The accepted value for the bandgap of LaAlO₃ is 5.6 eV. The conduction band of LaI₃ lies around 3.3 eV above its valence band.